BiNa has no forbidden gap: it is a metal. Na₃PS₄ is a wide-gap material. Its forbidden gap is approximately 4.05 eV. Na₂IrO₃ possesses a forbidden gap of 0.42 eV. The forbidden gap in NaIn₅S₈ amounts to around 2.4 eV.